Sr2Si5N8 exhibits a gap of 4.68 eV.

Rh4Sn13Sr3 is a metal (E_g = 0 eV).

Ba0.5Sr0.5Nb2O6 has a 3.4 eV gap.

E_g(Sr2FeNbO6) = 2.06 eV.